Manganese gallium selenide (MnGa₂Se₄) and manganese orthotellurate (Mn₃TeO₆) have bandgaps of 2.5 and 2.6 eV, respectively.

The bandgap of elemental manganese is 0 eV, as it is metallic.

The bandgap in Cs₄MnSb₂Cl₁₂ amounts to 2.98 eV.

AgMnO₂ is a semiconductor whose bandgap is 1.43 eV.

The bandgap of Mn₃SnC is 0 eV, as it is metallic.

For UMn₂, the bandgap is zero.

YMn₂O₅ is a semiconductor with a bandgap of about 1.21 eV.

Erbium manganite (ErMnO₃) is a semiconductor. Its bandgap is approximately 1.6 eV.

The valence and conduction bands of Ca₃Mn₂O₇ are separated by 1.29 eV.